| Compound | Eg (eV) |
|---|---|
| KTa0.5Nb0.5O3 | 3.6 |
| Nb₃Sn₂ | 0 |
| Nb₃S₄ | 0 |
| Nb₃Si | 0 |
| LiNb0.11Ta0.89O3 | 4.01 |
| Nb₃B₂ | 0 |
| dysprosium niobate | 4.93 |
| NbRh | 0 |
| La₃NbO₇ | 3.9 |
| Nb₃Se₄ | 0 |